CsCuTeS3
Bandgap: 2.15 eV

Cu9Al4
Bandgap: 0 eV

Cu6Si6O18
Bandgap: 3.52 eV

Cu2ZnGeSe4
Bandgap: 1.63 eV

NaCu5S3
Bandgap: 0.49 eV

CeInCu2
Bandgap: 0 eV